| Compound | E_g (eV) |
|---|---|
| Sr1.31Pb0.69GeSe4 | 1.65 |
| SrGa2Te4 | 0.93 |
| strontium yttrate | 6.1 |
| Li2SrSiS4 | 3.94 |
| SrZnSnSe4 | 2.14 |
| SrMnGe2O6 | 3.39 |